CaSe (Fm-3m): Pressure of the reversible first-order transition of CaSe from the NaCl-type (B1) to the CsCl-type (B2) structure under static compression | experimental | value 38 GPa
Bi2Se3 (C2/m, powder): Zero-pressure bulk modulus B0 from a Birch-Murnaghan fit to volume against pressure of monoclinic C2/m beta-Bi2Se3, measured between about 10 and 20 GPa at room temperature (B0' fixed at 4.5, V0 = 529 A^3 per cell of 4 formula units) | experimental | value 66 GPa
Br (Cmce, polycrystal): Pressure above which compressed bromine (Cmce at low pressure, then Immm) is wholly in the monatomic I4/mmm phase: end of the Immm and I4/mmm coexistence range on compression; uncertainty 10 GPa | experimental | value 163 GPa
ScSb (Fm-3m, powder, 295 K): Pressure at which the first-order transition from the NaCl-type (B1) to the CsCl-type (B2) structure begins on compression at room temperature (approximate onset) | experimental | value 28 GPa
BaTiO3 (R3m, powder, 175 K): Bulk modulus of rhombohedral BaTiO3 at 175 K, from the fall of its cell volume under hydrostatic pressure up to about 2.5 GPa (second-order Birch-Murnaghan fit, B' fixed at 4) | experimental | value 124 GPa
LaC2 (I4/mmm, powder, 295 K): Zero-pressure bulk modulus B0 of tetragonal LaC2 from a Birch equation-of-state fit to cell volume against pressure up to 13 GPa at room temperature (fitted together with B' = 4.6 and V0 = 102.3 A^3 per conventional cell; uncertainty 9 GPa) | experimental | value 76.3 GPa
ThC0.95 (Fm-3m, powder, rock salt (B1) to tetragonal P4/nmm, 300 K): B1 to P4/nmm on compression | experimental | value 58 GPa
ZnS (F-43m, zinc blende): zinc blende to rocksalt | experimental | value 15 GPa
Se (R-3m, powder, 295 K): Transition pressure at which beta-Po-type Se (Se-V) gives way to body-centred cubic Se (Se-VI), on compression at room temperature | experimental | value 140 GPa
GaAgTe2 (I-42d): Pressure at which chalcopyrite AgGaTe2 transforms, on compression, to a tetragonal P-4 phase | experimental | value 3.1 GPa
AlF3 (R-3c, powder, 295 K): Zero-pressure bulk modulus K0 from the fall in volume under pressure up to about 12 GPa (error-weighted first-order finite-strain F-f fit, the authors' preferred model, with K' = 0.73; uncertainty 3.4 GPa) | experimental | value 53.055 GPa
PbF2 (Fm-3m, powder): Hydrostatic pressure at which fluorite (beta) PbF2 changes irreversibly to cotunnite (alpha, Pnma) on compression | experimental | value 0.61 GPa
LaFeAsO (P4/nmm, powder, 295 K): Zero-pressure bulk modulus from the fall in cell volume under hydrostatic pressure up to about 8 GPa at room temperature (Murnaghan fit with B' fixed at 4.2) | experimental | value 100 GPa
PdS2 (Pbca): Approximate applied pressure at which layered orthorhombic (Pbca) PdS2 transforms to the cubic pyrite-type structure on compression; Pbca is the stable form at ambient pressure and pyrite the high-pressure form | experimental | value 16 GPa
Na2S (Fm-3m, powder): Approximate pressure at which cubic antifluorite Na2S (Fm-3m) transforms to the orthorhombic anticotunnite phase (Pnma) on compression at room temperature; Pnma is the phase on the high-pressure side | experimental | value 7 GPa
PbSe (Fm-3m): Pressure at which rocksalt PbSe starts to transform to the intermediate orthorhombic phase, assigned to Pnma, on compression | experimental | value 4.8 GPa
VB2 (P6/mmm): Fall of VB2's cell volume under pressure, given as the zero-pressure bulk modulus B0 = -V dP/dV fitted to the compression curve with B' fixed at 4.0 (positive: the volume shrinks as pressure rises) | experimental | value 262 GPa
CoI2 (P-3m1): Pressure at which the gap of CoI2 closes and it turns from an antiferromagnetic insulator into a metal (critical pressure of the Mott transition, on compression) | experimental | value 12 GPa
HgTe (F-43m, film, 295 K): Pressure at which HgTe (zinc blende at ambient pressure) becomes rocksalt on compression at room temperature; it is reached through an intermediate cinnabar phase that forms at 1.6 GPa | experimental | value 8.6 GPa
SiO2 (P3121, 873 K): Elastic constant C11 of quartz after heating changes it from trigonal alpha (P3121/P3221) to hexagonal beta (P6222/P6422), at 600 °C. An absolute value, not a difference; up from 88.2 GPa in the same crystal as alpha-quartz at 19 °C | experimental | value 119.1 GPa
CsF (Fm-3m, powder): Approximate pressure at which CsF changes from rocksalt (B1) to the CsCl type (B2, Pm-3m) on compression at room temperature without a pressure medium; the diffraction patterns place the change between 2 and 10 GPa | experimental | value 5 GPa
HfN (Fm-3m, powder): Resistance of the cell volume to pressure, as the zero-pressure bulk modulus B0 = -V dP/dV (positive: the volume shrinks as pressure rises) | experimental | value 260 GPa
Na2OsO4 (P-62m, hexagonal): semiconductor-to-metal transition | experimental | value 23 GPa
Fe3C (Pnma, powder, orthorhombic cementite, 300 K): magnetic to nonmagnetic state, no major structural change | experimental | value 25 GPa